{"formula": "Bi (R-3m)", "source": "experimental", "elastic constant C33 [GPa]": 38.11}
{"formula": "Mg (P63/mmc, 300 K)", "source": "experimental", "elastic constant C33 [GPa]": 61.35}
{"formula": "Al0.86Sc0.14N (P63mc)", "source": "experimental", "elastic constant C33 [GPa]": 305}